LaBiSSeO
Band-gap energy: 0.5 eV

AgGaSnSe₄
Band-gap energy: 1.7 eV